The valence and conduction bands of ytterbium telluride (YbTe) are separated by approximately 1.8 eV. With a band gap of 4.9 eV, ytterbium niobate (YbNbO4) is a wide-gap material. What is the band gap of YbAgCu4? It has none, as it is a metal. It takes approximately 1.9 eV to lift an electron across the band gap of NaYbSe2. With a band gap of around 2.7 eV, NaYbS2 is a semiconductor. Take the band gap of YTiO3 to be 1.0 eV.